Laboratory data

Q: What unit cell has been measured for DyNi0.59Sb2 (P4/nmm, 298 K)?
A: a = 4.284 Å, c = 9.266 Å.

Q: What unit cell has been measured for LaIr5 (P6/mmm)?
A: a = 5.399 Å, c = 4.203 Å, 17.68 Å³ per atom.

Q: What unit cell has been measured for C8H20Cl4Se2Sn (P21/c, 120 K)?
A: 11.92 Å³ per atom.

Task: give the experimental result for SrIrO3 (Pnma).
Answer: unit cell a = 5.57 Å

Q: What unit cell has been measured for CsO (Immm)?
A: a = 4.322 Å, b = 6.43 Å, c = 7.517 Å, 26.11 Å³ per atom.

Task: give the experimental result for CeS (Fm-3m).
Answer: unit cell a = 5.778 Å

Q: What unit cell has been measured for ErVB4 (Pbam, 293 K)?
A: a = 5.979 Å, b = 11.573 Å, c = 3.434 Å, 9.90 Å³ per atom.

Q: What unit cell has been measured for ThSn3 (Pm-3m)?
A: a = 4.718 Å.

Task: give the experimental result for ThOs4As12 (Im-3).
Answer: unit cell a = 8.518 Å

Task: give the experimental result for Ba2YCu3O7 (Pmmm).
Answer: unit cell a = 3.82 Å, b = 3.885 Å, c = 11.676 Å, 13.33 Å³ per atom

Q: What unit cell has been measured for MgH2SO5 (C2/c, 113 K)?
A: a = 6.865 Å, b = 7.668 Å, c = 7.606 Å.

Task: give the experimental result for C7H5FO2S (P-1, 100 K).
Answer: unit cell 11.00 Å³ per atom